Band gap
- Tl₂HgGeSe₄: 1.28 eV
- thallium monoselenide: 0.74 eV